The gap of CdSe0.4Te0.6 is 1.4 eV. Cd0.277Hg0.723Te ($E_g$ = 0.2 eV) is a narrow-gap material. Cd₂Re₂O₇ is metallic, so its gap is 0 eV. The conduction band of ZnCd₄Te₅ lies around 1.64 eV above its valence band. The accepted value for the gap of CdIn₂S₄ is 2.28 eV. The gap is 3.83 eV in C₂H₈CdI₂N₄S₂, against 2.48 eV in Cd₂NF. CdDy₂S₄ has a 2.5 eV gap. Cd has a gap of 0 eV. It is a metal. It takes 2.8 eV to lift an electron across the gap of Tl₄CdI₆.